Values from experiment

compound, source, unit cell
"C7H7NO2 (P-1, 120 K)", measured, 9.09 Å³ per atom
"As2PdO6 (P-31m, powder, 5 K)", measured, c = 4.656 Å
RbInPHO5 (P43212), measured, "a = 9.4 Å, c = 11.179 Å, 13.72 Å³ per atom"
"C4H6ON3Cl (P21/c, 90 K)", measured, 10.21 Å³ per atom